Te2MoO7 (P21/c) | measured | unit cell 14.65 Å³ per atom
SrNbO3 (Pnma, powder, orthorhombic perovskite, b, setting) | measured | unit cell b = 5.694 Å
Mg2PN3 (Cmc21) | measured | unit cell a = 9.759 Å, b = 5.635 Å, c = 4.743 Å, 10.87 Å³ per atom
MnB2 (P6/mmm) | measured | unit cell a = 3.007 Å, c = 3.037 Å, 7.93 Å³ per atom
CaSiSnO5 (C2/c) | measured | unit cell b = 8.895 Å
C16H22O8 (P-1, 293 K) | measured | unit cell a = 7.752 Å, b = 9.354 Å, c = 6.814 Å
FeH2SO5 (C2/c) | measured | unit cell 10.12 Å³ per atom
BaNaBO3 (C2/m, 296 K) | measured | unit cell 13.52 Å³ per atom
KCr(SO4)2 (P-3, powder, 1.4 K) | measured | unit cell a = 4.746 Å, c = 7.971 Å
SiSe2 (Ibam) | measured | unit cell a = 6.003 Å
Rb2Mo3SO13 (P21/c) | measured | unit cell 16.20 Å³ per atom
CeCu2Sn2 (P4/nmm, polycrystal) | measured | unit cell a = 4.433 Å
TiGe1.932Al0.068 (Fddd) | measured | unit cell a = 8.615 Å, b = 5.035 Å, c = 8.8 Å
UIr3 (Pm-3m) | measured | unit cell a = 4.037 Å, 16.45 Å³ per atom
Ga3Fe (P42/mnm) | measured | unit cell a = 6.263 Å, c = 6.555 Å, 16.07 Å³ per atom
TeH14C4S2N2Cl2 (P-1, 183 K) | measured | unit cell 12.28 Å³ per atom
In5As4P (F-43m, 300 K) | measured | unit cell a = 6.023 Å
La1.2Sr0.8InO4.11 (Pbca, K2NiF4-type layered perovskite, orthorhombic, 300 K) | measured | unit cell b = 5.879 Å, c = 5.834 Å
CuH4C4(NCl)2 (C2/m) | measured | unit cell a = 11.971 Å, b = 6.849 Å, c = 3.701 Å
CsEuAsS3 (P21/c, 100 K) | measured | unit cell 27.98 Å³ per atom
FeAl2O4 (Fd-3m, polycrystal) | measured | unit cell a = 8.146 Å
P2PtO7 (P21/c) | measured | unit cell 12.11 Å³ per atom
ScN (Fm-3m, film) | measured | unit cell a = 4.511 Å
EuZn2Sb2 (P-3m1, powder) | measured | unit cell a = 4.489 Å